Reported measurements

composition, source, value [cm-1/100MPa]
"LiY0.99Ho0.01F4 (I41/a, doped, scheelite): splitting of 5I5 doublet Gamma34 at 11327 cm-1 per uniaxial stress in (001) plane, 30.7 deg from a axis", lab-measured, 1.95
"LiY0.99Ho0.01F4 (I41/a, doped, scheelite): splitting of 5I8 doublet Gamma34 at 72 cm-1 per uniaxial stress in (001) plane, 30.7 deg from a axis", lab-measured, 1.5